Experimental results

compound, source, optical gap [eV]
"Mo0.57W0.43S2 (P63/mmc, 1 layer, A exciton in transmission, 0 K)", experimental, 2.0
"Cs3Sb2Cl9 (P321, powder, diffuse reflectance)", experimental, 3.0
"CdO (Fm-3m, film, optical absorption)", experimental, 2.4
"Rb2TeCl6 (Fm-3m, diffuse reflectance, 300 K)", experimental, 2.4
"Ba2Si5N8 (Pmn21, at an unstated temperature, by diffuse reflection, on a powder)", experimental, 4.4
"RbBr (Fm-3m, lowest absorption peak)", experimental, 6.6
Li2GeO3 (Cmc21), experimental, 6.0
"K2Cu2ThS4 (C2/m, at an unstated temperature, by optical spectroscopy)", experimental, 2.2
"C40H24S2 (P-1, film, UV-vis absorption onset)", experimental, 1.8
"Sr0.99Eu0.01Al12O19 (P63/mmc, host absorption edge in VUV luminescence excitation, 4 K)", experimental, 7.8
"Cu0.32Bi2Se3 (R-3m, doped, reflectance and ellipsometry, 295 K)", experimental, 0.7
"Li2CO3 (C2/c, roughly, between 7.1 and 7.6 eV by the onset's assumed shape, at 295 K, by reflection electron energy loss spectroscopy)", experimental, 7.5